For MgTa2O6, $E_g$ = 4.28 eV.

The conduction band of Mg(ScSe2)2 lies around 2.3 eV above its valence band.

For MgZn2, the band gap is zero.

MgDy2S4 and Ba2Mg(BO2)6 have band gaps of 2.38 and 6.97 eV, respectively.

Na4MgGe2Se6 is a semiconductor. Its band gap is around 2.53 eV.